Tl6SI4
Gap: 2.04 eV

Tl2Hg3S4
Gap: 2.05 eV

Tl2SnSe3
Gap: 1.3 eV

TlGaS2
Gap: 2.45 eV

Tl2S
Gap: 1.2 eV

TlS
Gap: 0.9 eV

TlCl
Gap: 3.2 eV

Tl
Gap: 0 eV

PtTl2
Gap: 0 eV

TlSbP2S6
Gap: 2.34 eV